Table 3. Band gap of some solids
Material	E_g (eV)
Eu4O4Se3	1.26
RbPAuSe3	1.95
Ga2Se0.3Te2.7	1.15
BaCu2Ge0.3Sn0.7Se4	1.57